PrV2Al20 has no forbidden gap: it is a metal.

For PrMnO3, the forbidden gap is around 1.0 eV.

With a forbidden gap of 4.74 eV, PrScO3 is a wide-gap material.

The forbidden gap of Pr0.5Sr0.5MnO3 is 0.3 eV.